Experimental results

H8C5N2O (P-1, 293 K) by measurement -> unit cell 9.76 Å³ per atom
As4Pb9S15 (R3m) by measurement -> unit cell a = 17.758 Å, c = 7.807 Å, 25.38 Å³ per atom
Sr2NF (Fd-3m) by measurement -> unit cell a = 10.765 Å
MnAgO4 (P21/c) by measurement -> unit cell 13.90 Å³ per atom
Na2CO3 (C2/m) by measurement -> unit cell a = 8.905 Å, b = 5.237 Å, c = 6.045 Å
Tl2O3 (Ia-3, powder, 295 K) by measurement -> unit cell a = 10.539 Å
Sn3Se5S (P-3m1) by measurement -> unit cell a = 3.8 Å
C4H5N2O (P-1) by measurement -> unit cell 9.68 Å³ per atom
Sr2CoO2Cu2S2 (I4/mmm, powder, 298 K) by measurement -> unit cell a = 3.991 Å, c = 17.716 Å
LuFeC2 (Amm2, polycrystal) by measurement -> unit cell a = 3.45 Å, b = 4.528 Å, c = 5.965 Å
AgMnO4 (P21/c) by measurement -> unit cell b = 8.349 Å
C10H8N2Se (P-1, 110 K) by measurement -> unit cell 10.78 Å³ per atom
CsSnBr2.01Cl0.99 (Pm-3m) by measurement -> unit cell a = 5.735 Å
CaCu3Ru4O12 (Im-3, cubic A-site ordered quadruple perovskite) by measurement -> unit cell a = 7.43 Å
K4CdCl6 (R-3c) by measurement -> unit cell a = 11.87 Å, c = 14.95 Å, 27.64 Å³ per atom
YZn12 (I4/mmm) by measurement -> unit cell a = 8.875 Å, c = 5.192 Å, 15.73 Å³ per atom
LuI3 (R-3, powder) by measurement -> unit cell a = 7.395 Å
Mn3IrN (Pm-3m) by measurement -> unit cell a = 3.913 Å, 11.98 Å³ per atom
InCuSe (F-43m) by measurement -> unit cell a = 5.789 Å, 16.16 Å³ per atom
TmMnO3 (P63cm, polycrystal) by measurement -> unit cell a = 6.089 Å, c = 11.383 Å
La3Ga5SnO14 (P321) by measurement -> unit cell a = 8.251 Å, c = 5.146 Å, 13.19 Å³ per atom
Li3N (P63/mmc, powder, 293 K) by measurement -> unit cell a = 3.552 Å, c = 6.311 Å
Co2Ni2Nb2O9 (Pbcn, powder, orthorhombic Ni4Nb2O9 type, Pbcn setting, 300 K) by measurement -> unit cell a = 8.812 Å, b = 5.115 Å, c = 14.32 Å
MnH4C5N2O5 (P21, 293 K) by measurement -> unit cell 10.62 Å³ per atom
HC2N3 (Cmc21, powder) by measurement -> unit cell a = 7.618 Å, b = 4.483 Å, c = 4.038 Å
NaMgF3 (Pnma, powder, 291 K) by measurement -> unit cell a = 5.503 Å
ReC4ClO4 (P21/c, 293 K) by measurement -> unit cell 17.21 Å³ per atom
Mn3PdN (Pm-3m) by measurement -> unit cell a = 3.979 Å, 12.60 Å³ per atom
NaFePO4 (Pnma) by measurement -> unit cell a = 8.99 Å, b = 6.868 Å, c = 5.044 Å, 11.12 Å³ per atom
ThCl4 (I41/amd) by measurement -> unit cell a = 8.491 Å, c = 7.483 Å, 26.98 Å³ per atom
AgP2 (P21/c) by measurement -> unit cell 18.76 Å³ per atom
LuBiPt (F-43m) by measurement -> unit cell a = 6.578 Å